How wide is the band gap in TlCl? It's around 3.2 eV. KBa₂SnS₄Cl possesses a band gap of 2.3 eV. E_g(Cs2SnI5.28Cl0.72) = 1.38 eV. How wide is the band gap in CsSnBr0.99Cl2.01? It's 2.42 eV. The band gap in CoCl₂ amounts to about 3.35 eV. Cs₂BiAgCl₆ is known to have a band gap of 2.77 eV.